Measured properties

composition & method & unit cell \\
\hline
Mo0.91W0.09Te2 (P21/m, monoclinic 1T', 300 K) & experiment & a = 6.329 Å, b = 3.479 Å, c = 13.933 Å \\